Table 1. Band gap of some solids
Material	Eg (eV)
BiGdO3	2.25
PbBi2Se4	0.32
RbBiS2	1.36
Mg3Sb1.5Bi0.5	0.28
Ba2Bi3	0
BiI	0.14